SrZnSnSe₄ is a semiconductor. Its band gap is 2.14 eV.

Sr₃SbN possesses a band gap of 1.15 eV.

Another example is Sr₂ZnTeO₆, with a band gap of about 4.14 eV.

For Sr₂Nb₂O₇, E_g = 3.9 eV.